Values from experiment

VTe2 (P-3m1): Distance along c by which Se atoms sit closer to the fully occupied V plane than Te atoms do (Te height minus Se height), in 1T V1.13Se0.72Te1.28, where 36% of the Te is replaced by Se and 0.13 excess V lies between the layers by measurement -> value 0.19 A
NpSeO (P4/nmm): Shorter of the two Np-S bond lengths when all the Se of NpOSe is replaced by S (the isostructural end member NpOS, not a dilute dopant); the shorter Np-Se bond in unsubstituted NpOSe is 3.0055 A, so S shortens the bond by measurement -> value 2.889 A